Going from PrLuSe3 to CsCuPSe3, the band gap rises from 1.56 eV to 2.44 eV.

The accepted value for the band gap of germanium diselenide (GeSe2) is 2.5 eV.

With a band gap of 2.09 eV, Cs6Sn2Se4(PSe5)2 is a semiconductor.

The accepted value for the band gap of Gd2SnSe5 is 1.7 eV.

How wide is the band gap in Zn0.25Mn0.75Ga2Se4? It's about 2.52 eV.

CZGSe is known to have a band gap of approximately 1.63 eV.

Yttrium monoselenide is metallic, so its band gap is 0 eV.

For NaHfCuSe3, Eg = 1.3 eV.

How wide is the band gap in Nb3Se12I? It's 0.2 eV.